ZrTe5 ($E_g$ = 0.07 eV) is a narrow-gap material. Another example is CuTe2I, with a bandgap of 1.2 eV. BaZn(TeO3)Cl2 has a bandgap of 4.48 eV. SbTeI ($E_g$ = 1.28 eV) is a semiconductor. BiTeBr exhibits a bandgap of 0.62 eV. The bandgap of Si2Sb2Te5 is approximately 0.62 eV. How wide is the bandgap in Te? It's 0.33 eV. The valence and conduction bands of NaScTe2 are separated by 1.2 eV. The bandgap of SiBiTe3 (0.25 eV) is narrower than that of ZnIn2Te4 (1.4 eV).